HoB12 is a metal, with no band gap. With a band gap of 3.68 eV, Lu0.5Ho0.5VO4 is a wide-gap material. The band gap in HoNiSb amounts to 0.15 eV. Take the band gap of Ho2O3 to be 5.3 eV. For HgO, $E_g$ = 2.2 eV. For Cu2HgGeS4, $E_g$ = 1.6 eV. The band gap of Hg2Mg is 0 eV, as it is metallic. Hg3S2Cl2 is a semiconductor with a band gap of 2.56 eV. The band gap of Hg3In2Te6 is 0.72 eV. Another example is Cs2HgSn3Se8, with a band gap of 1.96 eV.